Experiment gives Nb3Au (Im-3m) a unit cell of a = 3.277 Å.
Experiments find that Zr0.999Ti0.001O2 (P21/c) has a unit cell of a = 5.151 Å, b = 5.212 Å, c = 5.321 Å.
Experiment gives MgMoN2 (P63/mmc, 298 K) a unit cell of a = 2.911 Å, c = 10.55 Å, 9.68 Å³ per atom.
Experiment gives H3CN2O (C2/c, 295 K) a unit cell of 7.43 Å³ per atom.
Experiment gives Y3Al5O12 (Ia-3d, 296 K) a unit cell of a = 12.006 Å, 10.82 Å³ per atom.
Experiments find that GdFe3B4O12 (P3121, 90 K) has a unit cell of a = 9.53 Å, c = 7.548 Å, 9.90 Å³ per atom.
Experiment gives PbS (Fm-3m, film) a unit cell of a = 5.92 Å.
Experiment gives ThBi (Pm-3m) a unit cell of a = 3.909 Å.
Experiments find that NaC10NF14 (P-1, 100 K) has a unit cell of 11.76 Å³ per atom.
Experiments find that RbNb2PS10 (Pc, 293 K) has a unit cell of 23.65 Å³ per atom.
Experiments find that CrNiAs (P-62m, powder, 298 K) has a unit cell of a = 6.113 Å, c = 3.659 Å.
Experiments find that CoBMo (Pnma) has a unit cell of a = 5.767 Å, b = 3.251 Å, c = 6.649 Å, 10.39 Å³ per atom.